What is the bandgap of Al₂La? It has none, as it is a metal.

Al₂Lu is metallic, so its bandgap is 0 eV.

$E_g$(SrAl₁₂O₁₉) = 7.6 eV.

What is the bandgap of SrCo₂Al₉? It has none, as it is a metal.

BaAl₂B₂O₇ is known to have a bandgap of 6.19 eV.

With a bandgap of 2.5 eV, Al₂Te₃ is a semiconductor.

YbAlO₃ possesses a bandgap of about 5.0 eV.

PrTi₂Al₂₀ is a metal, with no bandgap.

AlF₃ exhibits a bandgap of around 11.0 eV.

The bandgap of Pd₂HfAl is 0 eV, as it is metallic.